Rb₂MnP₂Se₆ is a semiconductor whose band gap is 2.41 eV.

Consider manganese monotelluride, which has a band gap of about 1.3 eV.

Manganese(II) fluoride is characterized by a band gap of around 9.0 eV.

Manganese germanium nitride has a band gap of 2.5 eV.

What is the band gap of MnHg? It has none, as it is a metal.

Mn₃SnC is metallic, so its band gap is 0 eV.